As measured, YbNiSn (Pnma) is found to have a unit cell of a = 6.973 Å, b = 4.414 Å, c = 7.627 Å, 19.56 Å³ per atom. As measured, FeSe (P4/nmm, powder, tetragonal, PbFCl-like, 300 K) is found to have a unit cell of a = 3.772 Å. TbCBr (C2/m) was studied experimentally, and its unit cell equals a = 7.015 Å, b = 3.801 Å, c = 9.948 Å. As measured, BaBe2BO3F3 (P63, 153 K) is found to have a unit cell of a = 7.628 Å, c = 13.99 Å, 11.75 Å³ per atom. As measured, C22F14 (C2/m) is found to have a unit cell of a = 8.956 Å, b = 7.671 Å, c = 13.26 Å. Ni3Sn (P63/mmc, powder, hexagonal Ni3Sn) was studied experimentally, and its unit cell equals a = 5.296 Å. As measured, Ba3ErRu2O9 (P63/mmc) is found to have a unit cell of a = 5.876 Å, c = 14.479 Å, 14.43 Å³ per atom. As measured, TbSb (Fm-3m) is found to have a unit cell of a = 6.17 Å, 29.36 Å³ per atom. TiGe1.884Al0.116 (Fddd) was studied experimentally, and its unit cell equals a = 8.611 Å, b = 5.034 Å, c = 8.812 Å. As measured, La2Mo4O15 (P21/c, powder) is found to have a unit cell of a = 9.036 Å. As measured, Cu0.01Bi2TeSe2 (R-3m) is found to have a unit cell of a = 4.218 Å, c = 29.458 Å. As measured, Tl2Sn(AsS3)2 (P-3) is found to have a unit cell of a = 6.68 Å, c = 7.164 Å.